composition & method & unit cell \\
\hline
Tm26Ru8In9 (P4/mbm, polycrystal) & experiment & c = 15.82 Å \\